| Material | Band gap (eV) |
|---|---|
| CsSnCl1.5Br1.5 | 2.26 |
| SrCdSnSe₄ | 1.54 |
| Sr₃Ir₄Sn₁₃ | 0 |
| Sn₃O₄ | 2.9 |
| Ag₂SnTe₃ | 0.08 |
| CeRhSn₂ | 0 |
| CsSnCl₃ | 2.8 |
| Cs₂Sn₂S₆ | 2.44 |
| CdSnSBr₂ | 2.72 |
| SnSe | 0.9 |